The bandgap of ScV0.1P0.9O4 is around 4.24 eV.

The bandgap of vanadium (V) is 0 eV, as it is metallic.

The bandgap in Cu3O4V amounts to 1.17 eV.

It takes about 2.13 eV to lift an electron across the bandgap of BaV2SeO8.